For nickel monosulfide (NiS), the energy gap is 0.15 eV.

CeNiGe₂ is a metal (E_g = 0 eV).